Consider KI, which has a forbidden gap of 6.2 eV.

Take the forbidden gap of Rb2SnBr5.5I0.5 to be around 2.29 eV.

BaNbO(IO3)5 is a wide-gap material. Its forbidden gap is 3.64 eV.

The valence and conduction bands of Pb5S2I6 are separated by 1.8 eV.